Nb0.1Ti0.9
Bandgap: 0 eV

Nb3Br8
Bandgap: 0.37 eV

Sr2CrNbO6
Bandgap: 2.36 eV

NbPbS3
Bandgap: 0 eV

Nb3O7F
Bandgap: 3.39 eV

NdGa2
Bandgap: 0 eV

NdSF
Bandgap: 2.6 eV

CsNdTa2O7
Bandgap: 4.4 eV

Lu0.5Nd0.5VO4
Bandgap: 3.65 eV

Nd
Bandgap: 0 eV